For EuPdIn, the band gap is zero.

EuIr2Si2 is metallic, so its band gap is 0 eV.

EuErCuS3 and EuTe have band gaps of 1.93 and 2.0 eV, respectively.

The valence and conduction bands of LiEuPSe4 are separated by around 2.0 eV.

It takes 0.3 eV to lift an electron across the band gap of Eu(MgBi)2.

What is the band gap of EuFe2As2? It has none, as it is a metal.

For EuNi2P2, the band gap is zero.

The band gap in EuErCuSe3 amounts to 1.79 eV.

Eg(EuS) = 1.65 eV.